Band gap
- RhSe₃: 0.7 eV
- LiGa₂Rh: 0 eV
- RhGe₄: 0 eV
- PuRh₂: 0 eV
- LiRh: 0 eV
- RhBe₂: 0 eV
- CeRh₂: 0 eV
- LuRh₅: 0 eV
- Rh₃Th₇: 0 eV
- Bi₄Rh: 0 eV